It takes 2.8 eV to lift an electron across the band gap of yttrium iron garnet. LaS3Y ($E_g$ = 2.0 eV) is a semiconductor. The accepted value for the band gap of Y2InSbO7 is 2.62 eV. The accepted value for the band gap of yttrium trihydride is 2.45 eV. What is the band gap of Cs2NaYI6? It is around 3.65 eV. YOs4P12 is a metallic conductor, and has no band gap. The band gap in yttrium niobate (YNbO4) amounts to 4.4 eV. Another example is diyttrium dioxide sulfide (Y2O2S), with a band gap of 4.7 eV. The band gap of Y3Ni is 0 eV, as it is metallic. Cu3YTe3 has a 0.72 eV band gap.